The band gap of SrNi₅As₃ is 0 eV, as it is metallic. Argon (Ar) exhibits a band gap of 14.2 eV. What is the band gap of NpAl₂? It has none, as it is a metal. Ho₂Al₃Si₂ has a band gap of 0 eV. It is a metal.